Ag₂BaSiS₄ (E_g = 2.2 eV) is a semiconductor.

For Fe₂SiSe₄, the forbidden gap is about 0.66 eV.